Some typical values of the band gap are 3.3 eV for Sr₂ZnGe₂OS₆, 4.68 eV for Zn₂GeO₄, 1.07 eV for Cs₂ZnGe₃Te₈, 4.31 eV for Sr₂ZnGe₂O₇, 2.2 eV for ZnGeP₂, 3.7 eV for CsGdZnS₃, 1.83 eV for ZnSc2S2.8Se1.2, 0 eV for ZrZn₂, 1.2 eV for FeZnMo₃O₈ and 1.47 eV for Cu₂ZnSiTe₄.